Tl4SnSe4 possesses a band gap of 1.5 eV. The band gap is 2.0 eV in Al0.28In1.72Se3, against 0.29 eV in Cu2.95SbSe4. Cs2MnP2Se6 is known to have a band gap of approximately 2.19 eV. Consider RbPbPSe4, which has a band gap of about 2.07 eV. Consider MoSe2, which has a band gap of 1.1 eV.